How wide is the band gap in BaCd2P2? It's around 1.46 eV. CdCNi3 is a metal, with no band gap. The conduction band of Li4CdGe2S7 lies 3.6 eV above its valence band. The conduction band of Cd2GaAgS4 lies approximately 2.28 eV above its valence band. Take the band gap of CdHgC4(SN)4 to be 3.27 eV. The accepted value for the band gap of Zn0.05Cd0.95S is 2.48 eV.